| Material | $E_g$ (eV) |
|---|---|
| Sr₅Ta₄O₁₅ | 4.75 |
| Sr0.98Ba0.02SnO3 | 3.97 |
| SrSnO₃ | 4.16 |
| Sr₃Sc₂Cu₂S₂O₅ | 3.14 |
| Sr(ZnN)₂ | 1.6 |
| Sr₂FeMoO₆ | 0 |